Gap
- BaSrInO3F: 4.08 eV
- Ir6In32S21: 1.48 eV
- CuIn2Se3.5: 1.22 eV
- AgIn2: 0 eV